Reported measurements

According to lab measurements, MoSe2 (P63/mmc, monolayer, 2H monolayer, photoluminescence, 5 K) has an optical gap of 1.65 eV.

According to lab measurements, Eu2O3 (Ia-3, give or take 0.3, at an unstated temperature, by optical measurements) has an optical gap of 4.3 eV.

According to lab measurements, Cs2NaLa0.995Ce0.005Br6 (P4/nbm, first exciton maximum in the excitation spectrum of self-trapped exciton emission, 10 K) has an optical gap of 5.95 eV.

According to lab measurements, YbMnO3 (P63cm, powder, absorption edge) has an optical gap of 1.35 eV.

According to lab measurements, CsI (Pm-3m, film, 500 nm, UV-Vis absorbance) has an optical gap of 5.3 eV.

According to lab measurements, Sr1.998Ce0.001Na0.001MgSi2O7 (P-421m, host exciton peak in synchrotron VUV luminescence excitation, 10 K) has an optical gap of 7.29 eV.

According to lab measurements, Zn0.92Al0.08O (P63mc, film, optical transmission) has an optical gap of 3.42 eV.

In the laboratory, SnSe2 (P-3m1, piezoreflectance, 300 K) shows an optical gap of 1.21 eV.